| Compound | Eg (eV) |
|---|---|
| Li3SrMnN3 | 1.11 |
| Hg(CNO)2 | 4.4 |
| C3H7NO2S | 4.68 |
| Nb2N | 0 |